BiI0.3Br0.7
Band gap: 0.2 eV

BiMnO3
Band gap: 0.9 eV